Li2La2Ti3O10 is a wide-gap material whose band gap is about 3.64 eV.

Another example is NbO2, with a band gap of around 0.88 eV.

Ba2YTaO6 is a wide-gap material whose band gap is 4.6 eV.

How wide is the band gap in ZnCaOS? It's about 3.7 eV.

C5H6IN3O2's band gap is 2.53 eV.

CeO2 (Eg = 3.2 eV) is a wide-gap material.